Measured properties

[lab-measured] ScN (Fm-3m, film): Slope of the direct X-point gap of rocksalt Sc1-xAlxN with Al fraction x, for x = 0 to 0.2, corrected for the Moss-Burstein shift (2.15 eV at x = 0); positive means Al widens the gap: value = 2.75 eV per unit x
[lab-measured] InCuTe2 (I-42d, 80 K): Initial rise of the band gap with Al fraction x in CuIn1-xAlxTe2 at 80 K: the linear coefficient of Eg = 1.00 + 0.74x + 0.44x^2 eV, which describes gaps measured over x = 0 to 1 (positive: Al widens the gap): value = 0.74 eV per unit x
[lab-measured] PbS (Fm-3m, film): Initial slope dEg/dx of the band gap of Pb1-xSrxS with the fraction x of Pb replaced by Sr, at low Sr content (positive: the gap widens with Sr; the rise is slower by x = 0.15, where the gap is 1.1 eV): value = 7.5 eV per unit x
[lab-measured] AlN (P63mc, film): Slope dEg/dx of the band gap of wurtzite Al(1-x)Sc(x)N per unit Sc fraction x on the Al site, from the linear fit Eg = 6.1 - 3.39x eV for films with x up to 0.34; negative means Sc narrows the gap: value = -3.39 eV per unit x